Another example is KBe2BO3F2, with a band gap of 8.43 eV. What is the band gap of Cu2WO4? It is about 1.97 eV. The conduction band of AgCrO2 lies 1.68 eV above its valence band. What is the band gap of BaBi4Ti4O15? It is about 3.3 eV. K2Ti6O13 is a wide-gap material. Its band gap is 3.5 eV. With a band gap of around 2.75 eV, Bi2Sn2O7 is a semiconductor.